Table 7. Band gap of some solids
Material	E_g (eV)
Lu2S3	3.18
LuOs3B2	0
Lu2EuSe4	1.7
Lu0.5Ho0.5VO4	3.68
PrLuSe3	1.56
Ir3Lu	0